Zn₂In₂S₅ possesses a band gap of 2.62 eV.

La₂TiZnO₆ is a wide-gap material. Its band gap is 3.9 eV.